E_g(K₄GeP₄S₁₂) = 3.0 eV. Going from Eu(CdP)₂ to trimagnesium diphosphide, the band gap rises from 1.23 eV to 1.6 eV. The band gap is 1.17 eV in cadmium tin diphosphide (CdSnP₂), against 0.17 eV in As0.72P0.28. E_g(iron tetraphosphide) = 0.32 eV.